Energy gap
- Hf3Co(CuS4)2: 0.22 eV
- BaHf0.54Zr0.46S3: 1.94 eV